ThIr has a band gap of 0 eV. It is a metal.

The band gap of Nb0.6Ir0.4 is 0 eV, as it is metallic.

What is the band gap of UPt4Ir? It has none, as it is a metal.

IrI3 (Eg = 1.49 eV) is a semiconductor.

The band gap in TaIrGe amounts to approximately 1.64 eV.

IrMo3 is a metallic conductor, and has no band gap.

Another example is Pr3IrO7, with a band gap of about 0.5 eV.

IrS2 is characterized by a band gap of about 0.9 eV.

The band gap of Eu2Ga3Ir is 0 eV, as it is metallic.

For La3InO, the band gap is zero.